The gap of Os₃Th₇ is 0 eV, as it is metallic.

ThNi₂B₂C has no gap: it is a metal.

For IrSi₃Th, the gap is zero.

B₆Th has a gap of 0 eV. It is a metal.

ThOs₃B₂ is a metal (Eg = 0 eV).

Thorium(IV) nitride (Th₃N₄) is known to have a gap of around 1.7 eV.

Rh₃Th₇ is metallic, so its gap is 0 eV.

Ru₂Th is a metal, with no gap.

ThPt₂ has no gap: it is a metal.

AgTh₂ has a gap of 0 eV. It is a metal.